Researchers measured Ti (P6/mmm, polycrystal, along c, 300 K) and found that its linear thermal expansion coefficient is 8.25 10⁻⁶/K.
Researchers measured Rh (Fm-3m, 298 K) and found that its linear thermal expansion coefficient is 8.2 10⁻⁶/K.
Researchers measured Bi4Si3O12 (I-43d, 300 to 1173 K) and found that its linear thermal expansion coefficient is 7.07 10⁻⁶/K.
When LaCO3F (P-62c, powder, hexagonal bastnäsite, in the basal plane, 298 K) is measured, the linear thermal expansion coefficient is 17.3 10⁻⁶/K.